Sr3Ti2O7 has a wider forbidden gap (3.2 eV) than LaTiO3 (0.2 eV). MgTi2(PO5)2 is a wide-gap material with a forbidden gap of around 3.37 eV. The forbidden gap of Ti3S is 0 eV, as it is metallic.